composition, source, unit cell
"Ce0.09Co4Sb11.6Sn0.4 (Im-3, filled skutterudite, 298 K)", measured, a = 9.045 Å
"Bi4Pb7Se13 (C2/m, 100 K)", measured, 28.43 Å³ per atom
"Sr4Ti3O10 (I4/mmm, film, 50 nm)", measured, c = 28.24 Å
LuSiAg (P-62m), measured, "a = 6.923 Å, c = 4.11 Å"